Measured properties

## CeMgTl (P-62m)
Measured results
unit cell: a = 7.741 Å, c = 4.737 Å, 27.32 Å³ per atom

## C8H11BO4 (P-1, 105 K)
Measured results
unit cell: 9.09 Å³ per atom

## C10H8FNO4 (P-1, 293 K)
Measured results
unit cell: 10.18 Å³ per atom

## CaP2H24C4N4Cl4O6 (P21/c, 150 K)
Measured results
unit cell: 9.83 Å³ per atom

## Eu5Cd2Sb5F (Cmcm, 120 K)
Measured results
unit cell: a = 4.709 Å, b = 21.919 Å, c = 14.617 Å, 29.02 Å³ per atom

## Tl4Si5O12 (C2/c, 293 K)
Measured results
unit cell: 16.57 Å³ per atom

## HCO2 (P21/c, 298 K)
Measured results
unit cell: 9.81 Å³ per atom

## Sr0.64Ca0.36CuO2 (Cmcm, 296 K)
Measured results
unit cell: a = 3.473 Å, b = 16.16 Å, c = 3.877 Å

## Co1.7MnGa1.3 (F-43m)
Measured results
unit cell: a = 5.799 Å

## Ce3Ga4Cl (I4/mcm, 293 K)
Measured results
unit cell: a = 8.112 Å, c = 11.229 Å, 23.09 Å³ per atom

## TiO2 (I41/amd, anatase)
Measured results
unit cell: a = 3.784 Å, c = 9.515 Å

## C8H6BrN (P-1, 296 K)
Measured results
unit cell: 12.22 Å³ per atom

## Gd4Co2InGe4 (C2/m, 173 K)
Measured results
unit cell: a = 15.548 Å, b = 4.248 Å, c = 7.058 Å

## C7H5NO4 (P-1, 20 K)
Measured results
unit cell: 9.92 Å³ per atom

## CeO2 (Fm-3m, powder, fluorite, 90 K)
Measured results
unit cell: a = 5.405 Å

## Tb2Si2O7 (P-1)
Measured results
unit cell: 12.14 Å³ per atom

## Fe0.943O (Fm-3m)
Measured results
unit cell: a = 4.307 Å

## Ti1.034Fe0.877Mn0.09H2.0 (Cmmm)
Measured results
unit cell: a = 6.238 Å

## Ni0.5Co0.5Al2O4 (Fd-3m, nanostructure)
Measured results
unit cell: a = 8.089 Å

## Cs2PaF7 (C2/c)
Measured results
unit cell: a = 14.937 Å, b = 7.27 Å, c = 8.266 Å

## Ba2Cu3Br2O4 (I4/mmm)
Measured results
unit cell: a = 5.54 Å, c = 14.559 Å, 20.31 Å³ per atom

## Cu5Si4H2O14 (Pbca)
Measured results
unit cell: a = 5.383 Å, b = 19.832 Å, c = 9.885 Å, 10.55 Å³ per atom

## Ba2CoH6O6 (P21/c, 298 K)
Measured results
unit cell: 10.73 Å³ per atom

## NiP2H24C4N4Cl4O6 (P21/c, 150 K)
Measured results
unit cell: 9.24 Å³ per atom

## MgCu2SiS4 (Pmn21)
Measured results
unit cell: a = 7.563 Å, b = 6.448 Å, c = 6.179 Å

## Ce10Ga5Cl4 (I4/mcm, 293 K)
Measured results
unit cell: a = 7.955 Å, c = 31.793 Å, 26.47 Å³ per atom

## C4H4GaCl3N2 (C2/c, 123 K)
Measured results
unit cell: a = 11.147 Å, b = 6.319 Å, c = 11.592 Å

## KPtF6 (R-3, powder)
Measured results
unit cell: a = 7.45 Å

## HgBa2CuO4.07 (P4/mmm)
Measured results
unit cell: a = 3.876 Å, c = 9.5 Å

## Yb1.86Ni21B6 (Fm-3m)
Measured results
unit cell: a = 10.641 Å

## BaFe1.54Ni0.46P2O8 (R-3)
Measured results
unit cell: a = 4.85 Å, c = 23.36 Å

## Gd4GeI6 (C2/c, 293 K)
Measured results
unit cell: 35.63 Å³ per atom